E_g(BaTi(PO4)2) = 3.8 eV. Ba3Ir4Ge16 is a metallic conductor, and has no bandgap. For barium zirconium sulfide, E_g = 1.81 eV. Barium triselenide is a semiconductor with a bandgap of 1.6 eV.